What is the band gap of Cu3NaSn2O6? It is around 2.2 eV. Na8Mn2(Ge2Se6)2 is a semiconductor. Its band gap is approximately 1.95 eV. The band gap of sodium trioxovanadate(V) is about 3.1 eV. The band gap of Hg4Na is 0 eV, as it is metallic.